| Compound | Band gap (eV) |
|---|---|
| Li₃CaMnN₃ | 1.19 |
| Sr2Ti0.6Mn0.4O4 | 1.8 |
| LaOMnAs | 1.07 |
| GdMnO₃ | 1.2 |